| formula | elastic constant C44 [GPa], measured |
|---|---|
| Y (P63/mmc, 295 K) | 24.3 |
| ZnCu (Pm-3m, 0 K) | 82.3 |
| Fe2.05Ti0.95O4 (Fd-3m) | 39.6 |
| TeO2 (P41212, 303 K) | 26.6 |
| Co2SiO4 (Pnma) | 63.9 |
| CO (P63/mmc, 62 K) | 0.402 |
| InSb (F-43m) | 31.3 |
| La2CuO4 (Cmce, orthorhombic) | 65.3 |
| Ne (Fm-3m, 24.3 K) | 0.602 |
| CeO2 (Fm-3m) | 60 |
| AlHO2 (Pmn21) | 166.4 |
| Zr (P63/mmc) | 33 |
| SiO2 (P41212) | 67.2 |
| AlN (P63mc, 300 K) | 124.6 |
| Sn (Fd-3m) | 32 |
| Al (Fm-3m, at room temperature, on a single crystal) | 28.3 |
| ZrC0.94 (Fm-3m, 300 K) | 159 |
| C (Fd-3m, diamond) | 575.2 |
| CoSi (P213, 6.5 K) | 118.5 |
| Al2Si(O2F)2 (Pnma) | 132.9 |
| NaF (Fm-3m, 4.2 K) | 28.99 |
| GaP (F-43m, 300 K) | 70.28 |
| LiAl(SiO3)2 (C2/c) | 97.83 |
| Ni (Fm-3m) | 123.5 |